Pb₃Se₂Br₂ exhibits a gap of about 1.48 eV.

Nd₂Se₃ possesses a gap of about 1.6 eV.

CuSeO₃ possesses a gap of about 3.9 eV.

Ba₄SiSb₂Se₁₁'s gap is 1.43 eV.

CsZnYSe₃ possesses a gap of around 2.41 eV.

The conduction band of CsCdGdSe₃ lies around 2.6 eV above its valence band.

Another example is Ba₃In₂Cu₂Se₂O₅, with a gap of about 1.32 eV.

With a gap of approximately 1.78 eV, Cu1.95Zn1.00Ge0.37Si0.64Se4 is a semiconductor.

GeS0.46Se0.54 has a gap of around 1.36 eV.

For TiSe₂, Eg = 0.08 eV.